Ba2Cd(BO2)6 possesses a band gap of approximately 4.59 eV.

BaFe2(PO4)2 (Eg = 1.5 eV) is a semiconductor.

The band gap in Ba2Mn2Sb2O amounts to 0.59 eV.

What is the band gap of BaZr0.92Fe0.08O3? It is 3.2 eV.

What is the band gap of Ba2Mo15Se19? It has none, as it is a metal.

Another example is Li2BaSiSe4, with a band gap of approximately 2.47 eV.